Laboratory data

composition	highest zone-centre phonon (measured) [cm⁻¹]
KZnF3 (Pm-3m)	408.1
K2GeF6 (P-3m1, powder)	630